Table 7. Forbidden gap of some solids
Material	$E_g$ (eV)
DyMn2O5	1.78
trimanganese tellurate	2.6
SrMnGe2O6	3.39
gadolinium manganite (GdMnO3)	1.2